The band gap is 9.3 eV for Xe, 0.32 eV for Y4Ti(SeO)4, 6.6 eV for Y3Ga5O12 and 2.71 eV for BiYWO6.